Measured properties

Ce2Au2Pb (P4/mbm, powder) by measurement -> unit cell a = 8.11 Å, c = 3.95 Å
SnHfS3 (Pnma) by measurement -> unit cell a = 9.14 Å, b = 3.69 Å, c = 13.88 Å
LiGaSi2O6 (P21/c, 100 K) by measurement -> unit cell 10.0 Å³ per atom
SiO2 (P3121) by measurement -> unit cell a = 4.92 Å, c = 5.41 Å, 12.6 Å³ per atom
ScP (Fm-3m) by measurement -> unit cell a = 5.31 Å
CsNbTeO6 (Fd-3m) by measurement -> unit cell a = 10.28 Å
Tb3FeGaS7 (P63, powder) by measurement -> unit cell c = 6.09 Å
AsS (P21/c, 293 K) by measurement -> unit cell 24.9 Å³ per atom
BaP4W16O56 (C2/m) by measurement -> unit cell 13.5 Å³ per atom
Na3SrB5O10 (P-1, 200 K) by measurement -> unit cell 11.7 Å³ per atom
La2Pd3Si5 (Ibam) by measurement -> unit cell a = 10.01 Å, b = 11.91 Å, c = 6.01 Å
NdMnO3 (Pnma, 295 K) by measurement -> unit cell a = 5.84 Å